Reported measurements

By experiment, one obtains for PrCo2P2 (I4/mmm, powder, 295 K) a unit cell of a = 3.9 Å, c = 9.759 Å.
By experiment, one obtains for C12H14Cl4N4O2Pt (P-1, 173 K) a unit cell of 11.25 Å³ per atom.
Measurements on Er5C2Br9 (P21/c) yield a unit cell of 27.84 Å³ per atom.
By experiment, one obtains for Na0.1K0.9AsS2 (Cc, 293 K) a unit cell of a = 7.506 Å, b = 9.987 Å, c = 11.908 Å.